{"formula": "AlB5H16N2O14 (C2221, 293 K)", "source": "experimental", "unit cell": "a = 9.335 Å, b = 10.487 Å, c = 14.165 Å, 9.12 Å³ per atom"}
{"formula": "KScS2 (R-3m)", "source": "experimental", "unit cell": "a = 3.811 Å"}
{"formula": "YbH2 (Pnma)", "source": "experimental", "unit cell": "a = 5.871 Å, b = 3.561 Å, c = 6.763 Å, 11.78 Å³ per atom"}
{"formula": "Sn2SbSe2I3 (Cmcm)", "source": "experimental", "unit cell": "a = 4.298 Å"}
{"formula": "Ba2ZrS4 (I4/mmm, powder)", "source": "experimental", "unit cell": "c = 15.964 Å"}
{"formula": "ScNiBi (F-43m, powder)", "source": "experimental", "unit cell": "a = 6.182 Å"}
{"formula": "Fe0.95Co0.05Ge2 (I4/mcm, 4.2 K)", "source": "experimental", "unit cell": "a = 5.887 Å, c = 4.944 Å"}
{"formula": "Cr2S3 (R-3, powder)", "source": "experimental", "unit cell": "a = 5.936 Å, c = 16.669 Å"}
{"formula": "Cu2ZnGeSe4 (I-4)", "source": "experimental", "unit cell": "a = 5.608 Å, c = 11.037 Å"}
{"formula": "Ba2MnTe3 (Pnma)", "source": "experimental", "unit cell": "a = 9.72 Å, b = 4.73 Å, c = 18.98 Å, 36.36 Å³ per atom"}
{"formula": "C10H8Cl4N2Pd (P-1, 150 K)", "source": "experimental", "unit cell": "a = 3.904 Å, b = 7.655 Å, c = 11.74 Å"}
{"formula": "LiGa2Pt (Fm-3m)", "source": "experimental", "unit cell": "a = 6.055 Å, 13.87 Å³ per atom"}